How wide is the band gap in KSb? It's approximately 0.9 eV. HoNi0.92Sb has a band gap of 0.15 eV.